RhAsSb exhibits a band gap of around 0.4 eV.

The band gap of Sr2Sb2S3O2 is approximately 2.44 eV.

How wide is the band gap in CoSbS? It's 0.69 eV.

ZnSnSb2 is a narrow-gap material. Its band gap is approximately 0.4 eV.

V3Sb2 has no band gap: it is a metal.

For CsSbS6, the band gap is 2.25 eV.